YRh4B4 has no bandgap: it is a metal.

Zr75Rh25 is a metal, with no bandgap.

What is the bandgap of PuRh3? It has none, as it is a metal.

Nb3Rh is a metal, with no bandgap.